AsI₃(S₈)₃ exhibits a band gap of 2.31 eV. The conduction band of K₇TaAs₄ lies 1.8 eV above its valence band.